Table 9. Energy gap of some solids
Material	$E_g$ (eV)
CuGa0.95In0.05S2	2.41
CCdTS (Cu₂CdSnS₄)	1.38
ZnIn₂S₄ (hexagonal)	2.29
Ga₄Pb₄GeS₁₂	2.35